{"formula": "NaLiCO3 (P1, 295 K)", "source": "lab-measured", "unit cell": "10.78 Å³ per atom"}
{"formula": "Cr5Si3 (I4/mcm)", "source": "lab-measured", "unit cell": "a = 9.17 Å, c = 4.636 Å, 12.18 Å³ per atom"}
{"formula": "CaV3O7 (Pnma, 237 K)", "source": "lab-measured", "unit cell": "a = 10.436 Å, b = 10.368 Å, c = 5.291 Å, 13.01 Å³ per atom"}
{"formula": "CaZnSi3O8 (P-1, 293 K)", "source": "lab-measured", "unit cell": "12.99 Å³ per atom"}